La3InO is a metal (E_g = 0 eV). CuIn0.88Ga0.12Se2 is known to have a band gap of about 1.02 eV.